{"formula": "Mn2AlB2 (Cmmm, powder, 2 K): Saturation magnetization at 2 K, averaged per Mn or Fe atom, with 90% of the Mn in Mn2AlB2 replaced by Fe", "source": "measured", "value [muB per metal atom]": 1.18}